Table 3. Gap of some solids
Material	Eg (eV)
SrFBiS2	1.07
Bi0.6Dy0.4VO4	2.62
Bi(SbTe2)3	0.17
BaBiBS4	2.34
LuBi	0
BiAgOS	1.5